Some typical values of the bandgap are 0 eV for CePd2Al3, 0 eV for CaPd2As2, 1.82 eV for K2PdBr4, 0 eV for CeAlPd, 0 eV for CePd2Si2 and 0.08 eV for GdPdBi.